ErSb (Fm-3m, polycrystal) was studied experimentally, and its unit cell equals a = 6.117 Å.
ScCrO3 (Pnma, powder, 1.5 K) was studied experimentally, and its unit cell equals a = 5.361 Å, b = 7.385 Å, c = 5.03 Å.
As measured, EuZnGe (P63/mmc, hexagonal ZrBeSi-type, 300 K) is found to have a unit cell of a = 4.37 Å, c = 8.599 Å.
YMg2 (P63/mmc) was studied experimentally, and its unit cell equals a = 6.02 Å, c = 9.74 Å, 25.47 Å³ per atom.
As measured, Sb2S6O21 (P-1) is found to have a unit cell of 13.51 Å³ per atom.
As measured, AlF2.62O0.49H0.49 (R-3c) is found to have a unit cell of a = 4.982 Å, c = 12.387 Å.
As measured, CdCu2GeSe4 (I-42m) is found to have a unit cell of a = 5.75 Å.
As measured, GeN2 (Pa-3) is found to have a unit cell of a = 4.67 Å.
As measured, PbRe2O6 (R-3m, powder, rhombohedral phase I, hexagonal setting, 300 K) is found to have a unit cell of a = 10.37 Å, c = 11.118 Å.
TaNi2Te2 (Pnma) was studied experimentally, and its unit cell equals a = 6.488 Å, b = 3.566 Å, c = 17.014 Å, 19.68 Å³ per atom.
Nb3FeS6 (P6322) was studied experimentally, and its unit cell equals a = 5.764 Å, c = 12.176 Å.
As measured, Fe0.25TiS2 (P-3m1, 2a x 2a ordered insertion compound of 1T-TiS2) is found to have a unit cell of c = 5.708 Å.
Al3Pb5F19 (P-1, 320 K) was studied experimentally, and its unit cell equals 13.64 Å³ per atom.
HC2F (C2/c, 233 K) was studied experimentally, and its unit cell equals 11.65 Å³ per atom.
C2H3 (C2/c, 103 K) was studied experimentally, and its unit cell equals 8.51 Å³ per atom.
HoS (Fm-3m) was studied experimentally, and its unit cell equals a = 5.438 Å, 20.10 Å³ per atom.